Laboratory data

[experimental] CsI (Pm-3m): Eu2+ Stokes shift = 0.19 eV